With a gap of around 2.89 eV, NaInS1.5Se0.5 is a semiconductor. It takes about 1.68 eV to lift an electron across the gap of Ag2In2SiSe6. What is the gap of InNi3? It has none, as it is a metal. InGaZnO4 is characterized by a gap of 3.5 eV. PbIn6Te10 (E_g = 1.08 eV) is a semiconductor. The accepted value for the gap of Ba3In2O5Cu2S1.5Se0.5 is approximately 1.65 eV. Consider InI3 (P21/c), which has a gap of approximately 2.71 eV. Another example is Zn2In2O5, with a gap of 2.9 eV. CoIn8Y2 has a gap of 0 eV. It is a metal. The valence and conduction bands of Ag0.5In0.5ZnS2 are separated by about 1.95 eV.